Values from experiment

compound & method & unit cell \\
\hline
Np (Pnma) & experiment & a = 6.663 Å, b = 4.723 Å, c = 4.887 Å, 19.22 Å³ per atom \\
H3C2SN3 (P21/c, 120 K) & experiment & 11.33 Å³ per atom \\
Sb2Te2S (R-3m) & experiment & a = 4.168 Å, c = 29.483 Å \\
H9C5NO2 (P21/c, 113 K) & experiment & 9.01 Å³ per atom \\
TmCd (Pm-3m) & experiment & a = 3.645 Å, 24.21 Å³ per atom \\
Er2Mo2C3 (C2/m) & experiment & 14.35 Å³ per atom \\
UNi2Si2 (I4/mmm) & experiment & c = 9.523 Å \\
Hg3Se2Br2 (C2/m) & experiment & 28.79 Å³ per atom \\